Na2Ba6Si46 is a metallic conductor, and has no band gap.

NaAg2 is a metallic conductor, and has no band gap.